Values from experiment

## YFe2 (Fd-3m)
Measured results
unit cell: a = 7.36 Å

## Ge2W (Pnma)
Measured results
unit cell: a = 6.4 Å, b = 3.44 Å, c = 8.54 Å

## Zr2Au (I4/mmm)
Measured results
unit cell: a = 3.27 Å, c = 11.5 Å, 20.5 Å³ per atom

## C3H3O5N5 (Pca21, 173 K)
Measured results
unit cell: a = 8.27 Å, b = 6.11 Å, c = 13.28 Å, 10.5 Å³ per atom